Bandgap
- Y2S3: 2.58 eV
- InS: 1.9 eV
- SnS1.74Se0.26: 1.92 eV
- Nd2S3: 2.65 eV
- BaSnS2: 2.4 eV
- Sr3GeOS4: 4.1 eV